Band gap
- LuMo6Se8: 0 eV
- Lu2SO2: 4.48 eV